Laboratory data

Np (Im-3m) by measurement -> melting point 917 K
K2MoO4 (P-3m1, powder) by measurement -> melting point 1200 K
Y5Sn3 (P63/mcm) by measurement -> melting point 2210 K
Nd2Hf2O7 (Fd-3m, polycrystal) by measurement -> melting point 2710 K
Bi2S3 (Pnma) by measurement -> melting point 1050 K
AsS (C2/c, powder) by measurement -> melting point 578 K
Cr3.28Pt0.72 (Pm-3n) by measurement -> melting point 1870 K
MgTi2O5 (Cmcm) by measurement -> melting point 1960 K
SrIn2 (P63/mmc) by measurement -> melting point 1200 K
PbO (Pbcm) by measurement -> melting point 1160 K
C10H9BrFe (P21/c, powder) by measurement -> melting point 306 K
KCSN (I4/mcm) by measurement -> melting point 446 K
Nb2O5 (P2/m, powder) by measurement -> melting point 1760 K
Nd2Zr2O7 (Fm-3m) by measurement -> melting point 2650 K
YbCd (Pm-3m) by measurement -> melting point 1070 K
Mn (Im-3m) by measurement -> melting point 1520 K